formula & method & value [10^-3 GPa^-1] \\
\hline
CoPdO2 (R-3m, along c, 300 K): Linear compressibility of the stacking c axis (hexagonal axes), -(1/c)(dc/dP), approximate average from ambient pressure to 9.9 GPa at room temperature; positive means c shrinks under hydrostatic pressure & experiment & 0.9 \\